PbBi0.4Sb1.6Te4
Gap: 0.16 eV

EuV2BiO8
Gap: 2.64 eV

SiBiTe3
Gap: 0.25 eV

LiBiO3
Gap: 1.63 eV

Bi2Te1.584S1.416
Gap: 0.2 eV

GeBi4Te7
Gap: 0.21 eV

Ba2TbBiO6
Gap: 0.92 eV

Bi4Cl3IO4
Gap: 2.24 eV

Bi3Rh
Gap: 0 eV

Cs3Bi1.2Sb0.8Br9
Gap: 2.47 eV